SmHfO₂N is characterized by a gap of about 2.85 eV. What is the gap of B₄Rh₄Sm? It has none, as it is a metal. For SmMo₆Se₈, the gap is zero. The valence and conduction bands of Na₂In₂SiS₆ are separated by about 3.27 eV.